The forbidden gap in Sr2Ti0.6Mn0.4O4 amounts to around 1.8 eV.

The accepted value for the forbidden gap of SrCd2P2 is around 1.29 eV.